Experimental results

Task: give the experimental result for P (Cmce, nanostructure, black phosphorus, orthorhombic A17, 300 K).
Answer: elastic constant C22 61 GPa

Task: give the experimental result for Mn2SiO4 (Pnma).
Answer: elastic constant C22 206.8 GPa

Q: What elastic constant C22 has been measured for NdScO3 (Pnma)?
A: 281.5 GPa.

Q: What elastic constant C22 has been measured for La2CuO4 (Cmce, orthorhombic)?
A: 266.2 GPa.

Q: What elastic constant C22 has been measured for Al2SiO5 (Pnnm)?
A: 289 GPa.

Task: give the experimental result for ZrO2 (P21/c).
Answer: elastic constant C22 408 GPa

Q: What elastic constant C22 has been measured for BaSO4 (Pnma)?
A: 83.65 GPa.

Q: What elastic constant C22 has been measured for Mn2SiO4 (Pnma, 295 K)?
A: 201 GPa.

Task: give the experimental result for C6H6 (Pbca, 250 K).
Answer: elastic constant C22 6.14 GPa

Q: What elastic constant C22 has been measured for Mg2SiO4 (Pnma)?
A: 235.3 GPa.

Q: What elastic constant C22 has been measured for Sr2Nb2O7 (Cmc21)?
A: 139 GPa.